Another example is CsTl0.9Cl3, with an energy gap of 2.5 eV. CsInSe2 ($E_g$ = 2.81 eV) is a semiconductor.